Na3VS4
Forbidden gap: 2.1 eV

PrV2Al20
Forbidden gap: 0 eV

GeV4S8 (F-43m)
Forbidden gap: 0.3 eV

ScV0.4P0.6O4
Forbidden gap: 3.61 eV

VRe3
Forbidden gap: 0 eV

RbVO3
Forbidden gap: 3.1 eV